The conduction band of MgGa2Se4 (I-4) lies 2.96 eV above its valence band.

For CeMg3, the band gap is zero.

Mg3Sb2 is a semiconductor with a band gap of 0.82 eV.

MgTi2O5 is a wide-gap material. Its band gap is about 3.6 eV.

MgCu2 is a metallic conductor, and has no band gap.

For MgO, the band gap is 7.8 eV.

Mg3Sb1.5Bi0.5 has a 0.28 eV band gap.

With a band gap of approximately 1.65 eV, Cu2MgSn3S8 is a semiconductor.

For LiMgN, $E_g$ = 3.3 eV.

MgMo6S8 is a metallic conductor, and has no band gap.